{"formula": "Au (Fm-3m): Activation energy for thermal desorption of oxygen atoms dissolved in the bulk of gold after ion implantation (positive: barrier to release the oxygen to the gas). It is a kinetic barrier, not a formation or solution energy, and the lattice site of O is not specified", "source": "lab-measured", "value [kJ/mol]": 204}
{"formula": "Al2O3 (R-3c, powder): Enthalpy of segregation of dilute Y from the bulk of alpha-Al2O3 to its free surface, per mole of Y: the most negative end of an estimated range of -23 to -43 kJ/mol (negative means that Y has a lower enthalpy at the surface than in the bulk)", "source": "lab-measured", "value [kJ/mol]": -43}
{"formula": "CsHSO4 (P21/c, 333 K): Enthalpy of the structural transition at 333 K, from the room-temperature monoclinic phase to the intermediate phase, in CsHSO4 with 24% of the S replaced by Se (positive: heat absorbed on heating)", "source": "lab-measured", "value [kJ/mol]": 2.02}
{"formula": "ZrO2 (P42/nmc): Heat released when hydrogen from H2 gas dissolves in slightly oxygen-deficient tetragonal ZrO2 (magnitude of the exothermic enthalpy of solution, so positive means heat is given off), from solubility at 1300-1600 degC and 1.4-11 atm H2, with H/Zr from 4e-5 to 1.3e-4; the authors place the H in a cluster with an oxygen vacancy and two trivalent cations", "source": "lab-measured", "value [kJ/mol]": 28}